The band gap is 2.32 eV for Ca₂SnS₄, 2.6 eV for Tl₃TaS₄, 1.82 eV for Ba2As1.25Sb0.75S5, 2.08 eV for cerium fluorosulfide, 1.88 eV for bismuth sulfide bromide, 1.3 eV for OsAsS, 1.62 eV for Cu₃TbS₃, 2.4 eV for Y6Si2.5S14, 2.3 eV for Cu0.68Ga0.64Ge0.35S2 and 0.38 eV for NbS₃ (P21/m).